Another example is KAl0.33Te1.67O6, with a bandgap of 2.05 eV. The accepted value for the bandgap of NdFeO₃ is 2.06 eV.